Table 1. Band gap of some solids
Material	E_g (eV)
La₃Se₄	0
LaOs₄P₁₂	0